| Crystal | Band gap (eV) |
|---|---|
| NiPtSi | 0 |
| NiO | 3.85 |